When PbWO4 (I41/a, roughly, to monoclinic PbWO₄-III (P2₁/n), the onset of a partial transition, at room temperature, by Raman scattering, on a single crystal) is measured, the transition pressure is 6.2 GPa.
When Cd3As2 (I41/acd, roughly, to a monoclinic phase, P2₁/c, at room temperature, by x-ray diffraction, on a powder) is measured, the transition pressure is 3.5 GPa.